BeTe
Bandgap: 2.8 eV

Pd1.25Te2
Bandgap: 0 eV

GaSe0.32Te0.68
Bandgap: 1.77 eV

CsInTe2
Bandgap: 2.16 eV

Cd0.95Be0.05Te
Bandgap: 1.64 eV

RhTeCl
Bandgap: 0.7 eV

CaTe
Bandgap: 4.1 eV

Tl2InGaTe4
Bandgap: 0.88 eV

CuTe2
Bandgap: 0 eV

PbBi4Te7
Bandgap: 0.2 eV